ZnSe0.91Te0.09 is known to have an energy gap of 2.42 eV. With an energy gap of 0.94 eV, Sn4Se3S is a semiconductor. ThAsSe has an energy gap of 0 eV. It is a metal. TlGaSnSe4 is a semiconductor. Its energy gap is approximately 1.95 eV.